BaSrTa2(NO2)2 exhibits an energy gap of 1.95 eV.

The energy gap is 4.82 eV in lanthanum oxide iodide, against 1.86 eV in Bi2BrIO2.

The accepted value for the energy gap of silver sulphite (Ag2SO3) is 3.31 eV.

Another example is Sr2CrNbO6, with an energy gap of 2.36 eV.

The conduction band of Sr3Fe2Cl2O5 lies 2.2 eV above its valence band.